What is the forbidden gap of GaS0.37Se0.63? It is approximately 2.24 eV.

Ba3S(GeOS3) is known to have a forbidden gap of approximately 3.63 eV.